Cs2Hg3S4 has a 2.81 eV gap. The gap in Cs2Te amounts to around 3.3 eV. What is the gap of Cs2BiAgCl6? It is about 2.77 eV. CsAl0.33W1.67O6 is a wide-gap material whose gap is 3.5 eV.